With a band gap of 4.15 eV, lithium gallium nitride (Li3GaN2) is a wide-gap material.

Li0.9Zn0.1Ge1.9Ga0.1N3 and Li0.062Ni0.938O have band gaps of 3.72 and 3.89 eV, respectively.

Consider lithium niobate, which has a band gap of about 4.0 eV.